| Material | Bandgap (eV) |
|---|---|
| LaFe0.5Mo0.5O3 | 2.03 |
| La(OH)SO4 | 5.18 |
| Sr2MgSi2O7 | 7.0 |
| YSeBO2 | 3.45 |